Measured properties

CdTe (F-43m): Hole-trap level above the valence band maximum seen only in Cl-doped CdTe, assigned to the chlorine A centre (Cl on a Te site paired with a Cd vacancy), not the isolated Cl donor; uncertainty 0.01 eV by measurement -> value 0.12 eV
GaN (P63mc): Photon energy at the peak of the green luminescence band that dilute Ca on the Ga site adds to unstrained GaN, for transitions from the conduction band to the Ca acceptor level by measurement -> value 2.49 eV
Cd(InS2)2 (Fd-3m): S vacancy level in CdIn2S4: literature energy of the photoluminescence band assigned to an electron falling from the sulfur-vacancy donor level to the valence band (optical height above the valence band in emission; the level is excited at about 2.3 eV) by measurement -> value 1.8 eV
GaN (F-43m, film, 300 K): Band-gap bowing parameter b of zinc-blende In(x)Ga(1-x)N, from a quadratic fit to room-temperature gaps for x = 0 to 1; positive b means the gap lies b*x(1-x) below the straight line between the end members by measurement -> value 1.4 eV
SiC (P63mc, 4-layer polytype): activation energy for electron emission to the conduction band from the S1 trap, the shallower of two acceptor levels assigned to the silicon vacancy in 4H-SiC by measurement -> value 0.4 eV
CaF2 (Fm-3m, 10 K): Photon energy of the second, weaker Cd2+ absorption band (fluorine states to higher Cd levels) in CaF2 with an estimated 0.1-0.3 mol% Cd on Ca sites, at 10 K, read from a dip in the luminescence excitation spectrum by measurement -> value 10.58 eV
BN (P63/mmc, powder, 8 K): Indirect (Γ–X) optical band gap of BN after the change from hexagonal (P63/mmc) to zinc blende; hexagonal BN gave 5.96 eV in the same study, so the cubic phase's is the larger (8 K, ±0.03 eV) by measurement -> value 6.36 eV
C (Fd-3m, film): Photon energy of the cathodoluminescence peak that appears, with a phonon replica, in Be-doped diamond (about 1e16 to 1e18 Be per cm3); attributed to Be, whose lattice site is not established by measurement -> value 4.76 eV
GaN (P63mc, film): Redshift of the near-band-edge emission of Er-doped GaN relative to undoped GaN (positive: to lower energy), attributed to an Er-related level about 0.2 eV below the conduction band rather than to a narrower host gap by measurement -> value 0.19 eV
CdS (P63mc): Height above the valence-band top of the acceptor level of the donor-acceptor pairs that give the orange (2.0-2.15 eV at 77 K) luminescence of Ag-doped CdS; Ag amount not stated by measurement -> value 0.26 eV
ZnO (P63mc, film): Band-gap bowing parameter b of wurtzite ZnO1-xSx, from films with x = 0 to 0.18, in Eg(x) = (1-x)Eg(ZnO) + x Eg(ZnS) - b x(1-x); positive b means the gap lies below the straight line between ZnO and ZnS by measurement -> value 2.91 eV
AlCuSe2 (I-42d, 77 K): Bowing parameter b of the lowest (A) exciton energy of CuAl(SxSe1-x)2 at 77 K as S replaces Se, in E = 3.546x + 2.736(1-x) - b x(1-x) eV; positive b means the energy lies below the straight line from CuAlSe2 to CuAlS2 by measurement -> value 0.35 eV
AlFe3 (Fm-3m): Effective formation enthalpy of one thermal vacancy in D03-ordered Fe-Al (Fe3Al phase), from positron annihilation; positive means that forming the vacancy costs energy; attributed to single vacancies, sublattice not stated by measurement -> value 0.91 eV
GaSe (R3m): Depth below the conduction band edge of the deep donor level that governs carrier transport in Ge-doped, n-type GaSe (positive means below the edge) by measurement -> value 0.58 eV
TlPbI3 (Cmcm): Depth into the 2.17 eV gap at which the Fermi level is pinned in as-grown TlPbI3, counted from one band edge (valence or conduction, not determined), from the temperature dependence of resistivity; the pinning defect is not identified, though the authors suggest the crystal holds vacancy-type defects by measurement -> value 0.72 eV
CdTe (F-43m, film, zincblende, 80 K): hydrostatic gap deformation potential by measurement -> value -3.71 eV
BeO (P63mc): Photon energy of the band-edge emission line that appears when BeO is doped with dilute Zn on Be sites, assigned to a large-radius exciton bound to Zn (the line's position, not a shift) by measurement -> value 10.21 eV
TaNO (P21/c, powder): Indirect optical band gap of gamma-TaON (C2/m, VO2(B) type). This is the gap itself, not a shift; it is narrower than the 2.4 eV that the source lists for P21/c beta-TaON by measurement -> value 2.03 eV
SiC (P63mc, 6-layer polytype): Depth of the vanadium acceptor level below the conduction band edge in 6H-SiC (Ec minus level, positive is deeper in the gap) by measurement -> value 0.66 eV
GaN (P63mc, film): Band-gap bowing parameter C of wurtzite BxGa1-xN, from films with 0 to 1.8% of the Ga replaced by B (positive means the gap lies C x(1-x) below the straight line between GaN and BN) by measurement -> value 9.2 eV
GaP (F-43m, film, 4 K): Lowest emission energy (direct, type I gap) of a GaAs/GaP (001) superlattice with unequal layers, 16.7 A of GaAs and 5.6 A of GaP per period, at 4 K by measurement -> value 1.69 eV
CdSe (P63mc): Exciton deformation potential C3 of wurtzite CdSe: the extra energy shift, on top of C1, of excitons from the in-plane (px, py) valence states per unit strain along [0001], with in-plane strain held fixed. Tensile strain is positive, so a negative value lowers the energy under tension. The lowest (A) exciton, at the gap, shifts by C1 + C3 per unit [0001] strain by measurement -> value -4 eV
AgCl (Fm-3m): Free energy needed to produce an interstitial Au+ ion from substitutional Au in AgCl (positive means it costs energy), estimated from measured gold diffusion by measurement -> value 1.1 eV
AlN (P63mc, film): Indirect (fundamental) band gap of AlN in the zinc-blende structure instead of wurtzite, estimated from the phonon-assisted absorption tail; the gap itself, not a shift by measurement -> value 5.3 eV